Table 1. Gap of some solids
Material	E_g (eV)
Li₂CdSnSe₄	2.2
Na₆CdS₄	2.92